Lanthanum oxyiodide has a wider band gap (4.82 eV) than La₂CoIrO₆ (0.26 eV). What is the band gap of LaMg? It has none, as it is a metal. AgAs₂La is a metal, with no band gap. The band gap of LaAg is 0 eV, as it is metallic. Lanthanum manganese oxide is known to have a band gap of around 1.1 eV.